Palladium diphosphide (PdP2) is known to have a bandgap of 0.65 eV.

The bandgap of Pd3Bi2Se2 is 0 eV, as it is metallic.

The bandgap of PdSc is 0 eV, as it is metallic.

Pd2Sn is a metal, with no bandgap.

Cu3Pd has no bandgap: it is a metal.

TaPdTe5 has no bandgap: it is a metal.

For UPd2Al3, the bandgap is zero.

For CePdIn, the bandgap is zero.

Another example is P2Pd3S8, with a bandgap of 2.12 eV.

What is the bandgap of LaPd2Ge2? It has none, as it is a metal.